Measured properties

Researchers measured MnSbPt (F-43m, by SQUID magnetometry, on a single crystal) and found that its Curie temperature is 560 K. When ZrCo2Sn (Fm-3m) is measured, the Curie temperature is 448 K.